formula, source, ordered moment [μB]
"SmFeO3 (Pnma, for Fe, 300 K)", measured, 3.692
"PrAu2Ge2 (I4/mmm, powder, for Pr, 1.5 K)", measured, 2.09
"Fe4As2O11 (P-1, powder, for Fe)", measured, 4.37
"KMnF3 (Pnma, powder, for Mn, 10 K)", measured, 4.8
"Ba6Cr2S10 (P-62c, powder, hexagonal, dimerized face-sharing CrS6 chains, for Cr, 4 K)", measured, 1.03
"Ce0.86Mn7.14O12 (C2/m, for Mn, 1.5 K)", measured, 3.03
"CsMnBi (P4/nmm, at 8.5 K, by neutron diffraction, on a powder, for Mn)", measured, 4.33
"NaUO3 (Pnma, powder, for U)", measured, 0.2
"Co2Cr0.6Fe0.4Al (Fm-3m, L2_1 Heusler, partly disordered, for Co)", measured, 1.11
"LuMn2Ge2 (I4/mmm, polycrystal, for Mn, 2 K)", measured, 2.32
"SrCr2As2 (I4/mmm, polycrystal, for Cr, 12 K)", measured, 1.9
"Sr2YbRuO6 (P21/c, powder, monoclinic ordered double perovskite, for Yb, 2 K)", measured, 0.54
"MnCuSb (F-43m, at a low temperature, by neutron diffraction, on a powder and a single crystal, for Mn)", measured, 3.9
"Co(MoS2)2 (Cc, at a low temperature, by neutron diffraction, on a powder, for Co)", measured, 2.14
"Ba(MnGe)2 (I4/mmm, for Mn, 2 K)", measured, 3.6
"Cr (Im-3m, for Cr)", measured, 0.62
"NdMnAsO (P4/nmm, at 1.6 K, by neutron diffraction, on a powder, for Nd)", measured, 1.94
"LaMnGe (P4/nmm, powder, for Mn, 2 K)", measured, 3.58
"Er2Ti2O7 (Fd-3m, cubic pyrochlore, for Er)", measured, 3
"ErMgPb (I4/mmm, powder, for Er, 2 K)", measured, 7.61
"BaCoSO (Cmcm, powder, orthorhombic, BaZnSO type, for Co)", measured, 2.75
"Ho3ScO6 (R-3, with some scandium missing, at 1.6 K, by neutron diffraction, on a powder, for Ho)", measured, 7.23
"MnGeRu2 (Fm-3m, for Mn)", measured, 3.8
"BaFe2(PO4)2 (R-3, powder, for Fe)", measured, 5
"KFeSe2 (C2/c, powder, for Fe)", measured, 3
"EuMn2As2 (P-3m1, trigonal CaAl2Si2-type, for Eu)", measured, 7
"Sc3In (P63/mmc, for Sc)", measured, 0.051
"NdZn (Pm-3m, for Nd, 4.2 K)", measured, 2.52
"Ba2LaRuO6 (C2/m, give or take 0.1, by neutron diffraction, for Ru)", measured, 1.96
"TbZn2 (Imma, at 4.2 K, by neutron diffraction, for Tb)", measured, 8.15
"Ba2FeBiS5 (Pnma, powder, orthorhombic Pnma, for Fe)", measured, 3.78
"CrFeAs (P-62m, for Cr, 2.5 K)", measured, 1.38